Ag₂MnSnS₄
Energy gap: 2.0 eV

Ag₂PbSiS₄
Energy gap: 1.87 eV

Ag₂CdSiS₄
Energy gap: 2.56 eV

Ag₆HgSiSe₆
Energy gap: 1.0 eV